{"formula": "ZrO2 (P42/nmc, powder): Surface enthalpy of tetragonal ZrO2 nanocrystals, averaged over faces: slope of measured excess enthalpy against the total surface plus interface area found from crystallite size (aggregated powder); positive means that making surface costs energy", "source": "measured", "value [J/m2]": 0.9}
{"formula": "ZrO2 (P42/nmc, powder): Surface enthalpy of the bare (anhydrous) surface of tetragonal ZrO2, averaged over the faces of a powder and corrected for adsorbed water, uncertainty 0.04 J/m2; positive means that making surface costs energy", "source": "measured", "value [J/m2]": 1.23}
{"formula": "SnO2 (P42/mnm, nanostructure): Surface energy of the anhydrous (bare) surface at room temperature, averaged over the faces that nanoparticles expose and not for a single face; positive is the excess over the bulk per unit area", "source": "measured", "value [J/m2]": 1.2}